CeFe4P12 is a narrow-gap material with a band gap of 0.13 eV. FeSn is metallic, so its band gap is 0 eV. The band gap in TaFeSb amounts to about 0.53 eV. NdFeO3 is a semiconductor whose band gap is 2.06 eV. The accepted value for the band gap of BaZr0.96Fe0.04O3 is 3.4 eV. For EuCu3Fe4O12, E_g = 0.12 eV. FeS exhibits a band gap of 0.1 eV. Consider PbSnF4, which has a band gap of about 3.5 eV. Take the band gap of SbF3 to be 4.3 eV. BaCuSF has a band gap of approximately 3.2 eV.